Ag₅Cd₈ is a metal (Eg = 0 eV). It takes 3.12 eV to lift an electron across the band gap of NbAgSe₂O₇. Ag₂SnSe₃ exhibits a band gap of approximately 0.81 eV. AgGaGeS₄ is characterized by a band gap of 2.8 eV.